Gap
- BiI0.3Br0.7: 0.2 eV
- bismuth(I) iodide (BiI): 0.14 eV
- Bi₃In₅: 0 eV
- GeBi₄Te₇: 0.21 eV